The accepted value for the band gap of LiBO₂ is about 7.56 eV.

HgSO₄ is a wide-gap material. Its band gap is 4.13 eV.